| Compound | Band gap (eV) |
|---|---|
| Ba₂ScSbO₆ | 4.2 |
| BaGe₂ | 1.0 |
| Ba₂V₂O₇ | 3.09 |
| BaFe₄As₁₂ | 0 |
| BaTeH₂(OF₂)₂ | 5.9 |
| BaMn₂Sb₂ | 0.41 |
| BaTi₄O₉ | 3.7 |
| Ba₂TeO | 2.93 |
| Ba₂WO₅ | 3.9 |
| BaMg₃SiN₄ | 4.0 |